Laboratory data

InSe (R3m, 3-layer polytype): Pressure coefficient dω/dP of the polar LO phonon (211 cm-1 at ambient pressure) under hydrostatic pressure (positive: the mode stiffens) by measurement -> value 0.36 cm-1/kbar
Mg2SiO4 (Pnma, 291 K): Shift of forsterite's 966 cm-1 Ag Raman mode (antisymmetric Si-O stretch) per kbar of hydrostatic pressure at 291 K; positive means the frequency rises by measurement -> value 0.501 cm-1/kbar